La3InO is a metal, with no gap. For cobalt orthogermanate (Co2GeO4), the gap is about 3.16 eV. Take the gap of yttrium indate (YInO3) to be 3.8 eV. Going from KTiNbO5 to NaSc(SeO3)2, the gap rises from 3.6 eV to 5.5 eV. The valence and conduction bands of Sb5O7I are separated by 3.3 eV. How wide is the gap in bismuth orthogermanate? It's 4.1 eV. The gap in sodium tetratungstate amounts to around 3.1 eV. Consider yttrium vanadate, which has a gap of around 3.7 eV. How wide is the gap in Ba1.9Eu0.1MgSi2O7? It's 6.89 eV.